| Material | $E_g$ (eV) |
|---|---|
| Pd3B | 0 |
| BiB2O4(OH) | 4.28 |
| CeCo12B6 | 0 |
| FeB4 | 0 |
| YRuB2 | 0 |
| B (β-rhombohedral) | 1.56 |